Measured properties

- V (Im-3m, polycrystal): Poisson's ratio (lab-measured) 0.364
- TiHfCN (Fm-3m): Poisson's ratio (lab-measured) 0.21
- Fe (Im-3m, 298 K): Poisson's ratio (lab-measured) 0.292
- Ti0.862Al0.102V0.036 (P63/mmc, hcp alpha-prime martensite): Poisson's ratio (lab-measured) 0.323
- Tm (P63/mmc, polycrystal, 295 K): Poisson's ratio (lab-measured) 0.213
- Ag2Se0.95S0.05 (P212121): Poisson's ratio (lab-measured) 0.41
- Sc (P63/mmc): Poisson's ratio (lab-measured) 0.268
- In (I4/mmm, polycrystal): Poisson's ratio (lab-measured) 0.45
- Ni4Sb8.2Sn3.8 (Im-3, 99% dense, 295 K): Poisson's ratio (lab-measured) 0.274
- SnO2 (P42/mnm): Poisson's ratio (lab-measured) 0.29
- Al(FeB)2 (Cmmm, polycrystal, 298 K): Poisson's ratio (lab-measured) 0.23
- Ti2V2C3N (Fm-3m): Poisson's ratio (lab-measured) 0.2